Another example is Sr(SbO3)2, with a band gap of 5.0 eV. Consider Ca12Al14O33, which has a band gap of 7.0 eV. The valence and conduction bands of Lu2SO2 are separated by around 4.48 eV. The band gap in Ti0.95Sb0.05O2 amounts to around 3.1 eV. CsIn0.33W1.67O6 is a wide-gap material whose band gap is 3.5 eV. ErCrO3 and Ag2SO4 have band gaps of 3.28 and 3.86 eV, respectively. Sr2Ta2O7 is a wide-gap material. Its band gap is 4.6 eV. Going from CaTaO2N to Cr2O3, the band gap rises from 2.4 eV to 3.4 eV.